Laboratory data

- CdS (P63mc, at 589.3 nm, in the basal plane): refractive index (experimental) 2.5
- CaMnSiO4 (Pnma, at 589 nm, middle principal value): refractive index (experimental) 1.722
- Yb2O3 (Ia-3, at 589.3 nm): refractive index (experimental) 1.947
- TlCl (Pm-3m, at 589 nm): refractive index (experimental) 2.247
- Ca3Al2(SiO4)3 (Ia-3d, at 589 nm): refractive index (experimental) 1.732
- CsPbF3 (Pm-3m, powder, at 589 nm): refractive index (experimental) 1.599
- KClO3 (P21/m, powder, at 589 nm, least principal value): refractive index (experimental) 1.408
- BiOCl (P4/nmm, at 589.3 nm, in the basal plane): refractive index (experimental) 2.15